Table 6. Forbidden gap of some solids
Material	E_g (eV)
Ti0.997V0.003O2	3.16
Ti5Si3	0
Pb2Ti4O9F2	3.0
Ti2S	0
BaTi2O5	3.4
Y2Ti2O5S2	1.9